| Compound | $E_g$ (eV) |
|---|---|
| EuFe2As2 | 0 |
| FeGe2 | 0 |
| FeSi | 0.06 |
| Fe2TiO5 | 2.2 |
| FeAs2 | 0.2 |
| FeAsS | 0.78 |